Measured properties

## CaMg3C4O12 (R32)
Measured results
unit cell: a = 9.504 Å, c = 7.821 Å, 10.20 Å³ per atom

## Ca12Be17O29 (F-43m)
Measured results
unit cell: a = 14.023 Å, 11.89 Å³ per atom

## Ca2P2S6 (P21/c)
Measured results
unit cell: a = 6.532 Å, b = 7.281 Å, c = 11.101 Å

## SrPtSn (Pnma, powder)
Measured results
unit cell: a = 7.642 Å, b = 4.707 Å, c = 7.996 Å

## Ba3Co10O17 (R-3m, 296 K)
Measured results
unit cell: a = 5.69 Å, c = 35.937 Å, 11.20 Å³ per atom

## MgTi2O5 (Cmcm)
Measured results
unit cell: a = 3.736 Å, b = 9.713 Å, c = 10.019 Å

## Sr3Te3O4 (C2/c)
Measured results
unit cell: 27.00 Å³ per atom

## Hg2PCl2 (C2/m)
Measured results
unit cell: c = 7.643 Å